Laboratory data

Measurements on Ba0.92Ni4Sb6.7Sn5.3 (Im-3, 99% dense, 295 K) yield a Young's modulus of 115.8 GPa.

By experiment, one obtains for Pt2.996Rh1.004 (Fm-3m) a Young's modulus of 201.3 GPa.

By experiment, one obtains for U (Cmcm, 300 K) a Young's modulus of 202.6 GPa.

Measurements on Ta0.8Zr0.2C (Fm-3m) yield a Young's modulus of 520 GPa.